In the laboratory, Cu2ZnSnSe4 (I-4, powder) shows a unit cell of a = 5.69 Å, c = 11.34 Å.
In the laboratory, NiAl2O4 (Fd-3m, powder) shows a unit cell of a = 8.02 Å.